Band gap
- YMnO₃: 1.28 eV
- Mg0.457Mn0.543SiN2: 3.6 eV
- MnSi: 0 eV
- Cu2.05Mn0.98Sn0.99Se4: 1.21 eV
- Ni₂Mo₃O₈: 1.7 eV
- Mo₆S₃Br₆: 1.64 eV
- Mo₃C₂: 0 eV
- TlMo₆Se₈: 0 eV
- Rb₃Na(MoO₄)₂: 4.84 eV
- Tc₃Mo: 0 eV